Band gap
- Ag₃Sb: 0 eV
- AgF₂: 2.2 eV